For Ba₃ScInO₅Cu₂S₂, E_g = 2.41 eV. NbPbS₃ is a metal (E_g = 0 eV). Pb₇S₂Br₁₀ possesses a forbidden gap of 2.0 eV. What is the forbidden gap of cerium monosulfide? It has none, as it is a metal. Titanium trisulphide (TiS₃) is known to have a forbidden gap of 1.07 eV. With a forbidden gap of about 4.2 eV, cadmium thioaluminate is a wide-gap material.